Ba3LaNb3O12
Energy gap: 4.07 eV

BaFe2S3
Energy gap: 0.16 eV

BaNbO(IO3)5
Energy gap: 3.64 eV

Ba4SiSb2Se11
Energy gap: 1.43 eV